Cu2ZnSnS0.92Se3.08 exhibits a band gap of approximately 1.19 eV.

The band gap of ZnAg is 0 eV, as it is metallic.

The band gap in ZnI₂ amounts to 4.75 eV.

Zn(IO₃)₂ (Eg = 3.9 eV) is a wide-gap material.